For ErMn6Sn6, the band gap is zero.

The band gap of ErIr4B4 is 0 eV, as it is metallic.

With a band gap of 1.8 eV, CdEr2S4 is a semiconductor.

DyVO4 (E_g = 3.72 eV) is a wide-gap material.